{"formula": "Li2B4O7 (I41cd, surface, (110) face, photoemission and inverse photoemission)", "source": "experimental", "band gap [eV]": 9.8}
{"formula": "CsPbBr0.3Cl2.7 (Pnma, diffuse reflectance)", "source": "experimental", "band gap [eV]": 2.86}
{"formula": "MgBi2O6 (P42/mnm, powder, trirutile, UV-Vis diffuse reflectance)", "source": "experimental", "band gap [eV]": 1.66}
{"formula": "GaS (P63/mmc, beta, hexagonal layered, optical transmission, 10 K)", "source": "experimental", "band gap [eV]": 2.62}
{"formula": "Cs2Nb4O11 (Pnna, orthorhombic antiferroelectric low-temperature phase, spectroscopic ellipsometry, 300 K)", "source": "experimental", "band gap [eV]": 3.55}
{"formula": "Zn0.46Mn2.54O4 (I41/amd, nanostructure, diffuse reflectance)", "source": "experimental", "band gap [eV]": 2.56}
{"formula": "KHfCuS3 (Cmcm, powder, diffuse reflectance)", "source": "experimental", "band gap [eV]": 1.7}
{"formula": "CuNi(CN)4 (Cmcm, powder, diffuse reflectance edge (Kubelka-Munk))", "source": "experimental", "band gap [eV]": 2.7}
{"formula": "Y0.88Dy0.05K0.07VO4 (I41/amd, optical absorption / diffuse reflectance)", "source": "experimental", "band gap [eV]": 3.61}
{"formula": "Zn0.97Mo0.03S (F-43m, nanostructure)", "source": "experimental", "band gap [eV]": 3.77}
{"formula": "EuZn2As2 (P-3m1, surface, (001) face, trigonal, scanning tunneling spectroscopy, 77 K)", "source": "experimental", "band gap [eV]": 1.5}
{"formula": "ZnO (P63mc, film, wurtzite, ellipsometry)", "source": "experimental", "band gap [eV]": 3.33}
{"formula": "CuGa0.99In0.01Se2 (I-42d, absorption edge from reflectance and transmittance)", "source": "experimental", "band gap [eV]": 1.66}
{"formula": "Bi4Ti3O12 (Aea2, nanostructure, Aurivillius layered perovskite, UV-Vis diffuse reflectance)", "source": "experimental", "band gap [eV]": 2.91}
{"formula": "UO3 (P-3m1, film, UV-vis spectroscopy)", "source": "experimental", "band gap [eV]": 2.26}
{"formula": "CsPbBr1.2Cl1.8 (Pnma, diffuse reflectance)", "source": "experimental", "band gap [eV]": 2.65}
{"formula": "TlGaS2 (C2/c, monoclinic layered, 10 K)", "source": "experimental", "band gap [eV]": 2.55}
{"formula": "SrSnO3 (Pnma)", "source": "experimental", "band gap [eV]": 4.1}
{"formula": "BaNb2Bi2O9 (I4/mmm, powder, UV-visible absorption edge)", "source": "experimental", "band gap [eV]": 3.3}
{"formula": "WSe2 (P63/mmc, 2H, time-resolved ARPES)", "source": "experimental", "band gap [eV]": 1.3}
{"formula": "Al0.09In0.91Sb (F-43m, film, FTIR transmission, 4.2 K)", "source": "experimental", "band gap [eV]": 0.43}
{"formula": "Ti0.96Bi0.04O2 (I41/amd, diffuse reflectance edge)", "source": "experimental", "band gap [eV]": 2.81}
{"formula": "Al0.452Ga0.548As (F-43m, zinc blende, photoluminescence, 293 K)", "source": "experimental", "band gap [eV]": 1.99}
{"formula": "GaS (P63/mmc, derivative of transmittance and reflectance spectra)", "source": "experimental", "band gap [eV]": 2.55}
{"formula": "ZnS (F-43m, film, UV-vis absorption)", "source": "experimental", "band gap [eV]": 3.66}
{"formula": "BaGa2GeSe6 (R3)", "source": "experimental", "band gap [eV]": 2.38}
{"formula": "LiZnPS4 (I-4, powder, optical gap)", "source": "experimental", "band gap [eV]": 3.38}
{"formula": "Zn0.9Cr0.1O (P63mc, doped, wurtzite, UV-Vis diffuse reflectance)", "source": "experimental", "band gap [eV]": 3.11}
{"formula": "BiSI (Pnma, powder, room-temperature diffuse reflectance)", "source": "experimental", "band gap [eV]": 1.5}
{"formula": "CuInS2 (I-42d, film, 436 nm, optical absorption)", "source": "experimental", "band gap [eV]": 1.42}
{"formula": "TiO2 (I41/amd, anatase)", "source": "experimental", "band gap [eV]": 3.2}
{"formula": "Sb2Te3 (R-3m)", "source": "experimental", "band gap [eV]": 0.28}